Gap
- SrSnO3: 4.16 eV
- Sr4V2(Se2O7)3: 2.66 eV
- Sr2SnSe3F2: 2.24 eV
- SrNiSn3: 0 eV